Band gap
- GdBrH2: 2.66 eV
- C20H6F12N2S2: 2.91 eV
- C28H20F4N6: 0.81 eV
- K3GeS3(OH)(H2O): 3.7 eV